[measured] CdSe (P63mc): Lower end of the composition range in which CdTe1-xSex mixed crystals were found to have the wurtzite structure, as the CdSe mole fraction x: wurtzite persists from pure CdSe until 35% of the Se is replaced by Te (zincblende was found for x of 0.45 and below): value = 0.65 mole fraction CdSe
[measured] CdSe (P63mc): Lowest CdSe mole fraction of the range in which as-grown CdSe-CdTe mixed crystals have the wurtzite structure as Te replaces Se (that is, up to 35% of Se replaced); zincblende is found at CdSe fractions of 0.45 and below: value = 0.65 mole fraction CdSe